{"formula": "ThIr (Cmcm, from the heat capacity)", "source": "experimental", "Debye temperature [K]": 177}
{"formula": "BaMnO3 (R-3m, ceramic, 15R hexagonal perovskite, calorimetric)", "source": "experimental", "Debye temperature [K]": 358}
{"formula": "LaNiGa2 (Cmcm, polycrystal, calorimetric)", "source": "experimental", "Debye temperature [K]": 294}
{"formula": "Nb0.91Mo0.09 (Im-3m, elastic)", "source": "experimental", "Debye temperature [K]": 277}
{"formula": "MnAlCu2 (Fm-3m, calorimetric)", "source": "experimental", "Debye temperature [K]": 330}
{"formula": "VAl10.1 (Fd-3m, cubic Mg3Cr2Al18-type, calorimetric)", "source": "experimental", "Debye temperature [K]": 341}
{"formula": "Mo0.75Re0.25 (Im-3m, calorimetric)", "source": "experimental", "Debye temperature [K]": 405}
{"formula": "C (Fd-3m)", "source": "experimental", "Debye temperature [K]": 2250}
{"formula": "Al6Re (Cmcm, calorimetric)", "source": "experimental", "Debye temperature [K]": 400}
{"formula": "CaF2 (Fm-3m, calorimetric)", "source": "experimental", "Debye temperature [K]": 508}
{"formula": "Na (Im-3m, calorimetric)", "source": "experimental", "Debye temperature [K]": 152.5}
{"formula": "LaBe13 (Fm-3c, roughly, from the low-temperature heat capacity, on a single crystal)", "source": "experimental", "Debye temperature [K]": 950}
{"formula": "SrRuO3 (Pnma, polycrystal, elastic)", "source": "experimental", "Debye temperature [K]": 448}
{"formula": "LaPt2Si (Cmcm, polycrystal, calorimetric)", "source": "experimental", "Debye temperature [K]": 225}
{"formula": "Ag8SiS6 (Pna21, from the speeds of sound, on a polycrystal)", "source": "experimental", "Debye temperature [K]": 164}
{"formula": "CoSb3 (Im-3, elastic)", "source": "experimental", "Debye temperature [K]": 306}
{"formula": "CoCu2SnS3Se (I-42m, 97% dense, elastic)", "source": "experimental", "Debye temperature [K]": 270.1}
{"formula": "UO2 (Fm-3m, elastic)", "source": "experimental", "Debye temperature [K]": 385}
{"formula": "Nb6Ti (Im-3m, calorimetric)", "source": "experimental", "Debye temperature [K]": 277.8}
{"formula": "ZnCu (Pm-3m, calorimetric)", "source": "experimental", "Debye temperature [K]": 291}
{"formula": "Au0.25Pd0.75Te2 (P-3m1, calorimetric)", "source": "experimental", "Debye temperature [K]": 199}
{"formula": "MgAg0.97Sb (I-4c2, 98% dense, elastic)", "source": "experimental", "Debye temperature [K]": 194}
{"formula": "RbCoF3 (Pm-3m, elastic, 295 K)", "source": "experimental", "Debye temperature [K]": 397}
{"formula": "BaY2NiO5 (Immm, calorimetric)", "source": "experimental", "Debye temperature [K]": 390}
{"formula": "TeO2 (P43212, elastic, 303 K)", "source": "experimental", "Debye temperature [K]": 231.9}
{"formula": "S (Fddd, elastic)", "source": "experimental", "Debye temperature [K]": 187.5}
{"formula": "Ag (Fm-3m, from the heat capacity)", "source": "experimental", "Debye temperature [K]": 227}
{"formula": "La6ZnSb15 (Imm2, ceramic, orthorhombic La6MnSb15-type, calorimetric)", "source": "experimental", "Debye temperature [K]": 214.5}
{"formula": "YOs2 (P63/mmc, hexagonal Laves C14, MgZn2-type, calorimetric)", "source": "experimental", "Debye temperature [K]": 291}
{"formula": "SrMn2Ge2 (I4/mmm, polycrystal, calorimetric)", "source": "experimental", "Debye temperature [K]": 346}
{"formula": "CaSb2 (P21/m, ceramic, monoclinic CaSb2 type, calorimetric)", "source": "experimental", "Debye temperature [K]": 221.5}
{"formula": "Lu2Fe3Si5 (P4/mnc, ceramic, tetragonal Lu2Fe3Si5 type, calorimetric)", "source": "experimental", "Debye temperature [K]": 408}